The band gap is 3.5 eV for CsNbWO6, 2.14 eV for NbCu3Se4, 2.08 eV for FeNb2O6, 1.65 eV for Nb8Cu2O21, 3.0 eV for LiBi4Nb3O14, 0 eV for NbPS, 0.38 eV for NbS3 (P21/m), 2.0 eV for NbBr5, 2.0 eV for CuNbO3 (monoclinic) and 0 eV for FeNb4Se8.